Values from experiment

As measured, Cr1.8Mo0.2GaC (P63/mmc, 295 K) is found to have a unit cell of a = 2.902 Å, c = 12.645 Å. As measured, CeIr2Sn2 (P4/nmm, polycrystal) is found to have a unit cell of a = 4.499 Å. As measured, K0.8Na0.2MgF3 (Pm-3m, 293 K) is found to have a unit cell of a = 3.974 Å. As measured, C3H5O3 (C2, 296 K) is found to have a unit cell of 9.23 Å³ per atom. HfO2 (P21/c) was studied experimentally, and its unit cell equals 11.53 Å³ per atom. As measured, CeSF (P4/nmm) is found to have a unit cell of a = 3.993 Å, c = 6.95 Å. TiS2 (P-3m1) was studied experimentally, and its unit cell equals a = 3.397 Å, c = 5.691 Å, 18.96 Å³ per atom. As measured, CaV4O9 (P4/n) is found to have a unit cell of a = 8.333 Å, c = 5.008 Å, 12.42 Å³ per atom.